The bandgap of LaFePO is 0 eV, as it is metallic.

BaFe₂(PO₄)₂ has a bandgap of 1.5 eV.

The bandgap of FeSi is approximately 0.06 eV.

LuFeO₃ is a semiconductor with a bandgap of 2.06 eV.